| Material | Eg (eV) |
|---|---|
| K₂Cd(SeO₃)₂ | 4.77 |
| cadmium iron oxide (CdFe₂O₄) | 2.3 |